Take the band gap of Hg2TeBr3 to be 2.03 eV. Mercuric sulfate is known to have a band gap of 4.13 eV.